Experimental results

As measured, MgCl2 (R-3m, 298 K) is found to have a formation enthalpy of -641.4 kJ/mol.
As measured, WC (P-6m2, at 298 K, by combustion calorimetry) is found to have a formation enthalpy of -40.1 kJ/mol.